For CaAlSi, the band gap is zero.

Mo₃Al₂C has no band gap: it is a metal.

Another example is CdAlInS₄, with a band gap of 3.2 eV.

NpAl₂ has no band gap: it is a metal.